- Fe (Im-3m): Slope of the mean saturation moment per atom of bcc Fe against Sb atom fraction, in iron-rich solid solutions (negative: the moment falls linearly as Sb replaces Fe, by less than simple dilution would give): value (experimental) -1 muB per Sb atom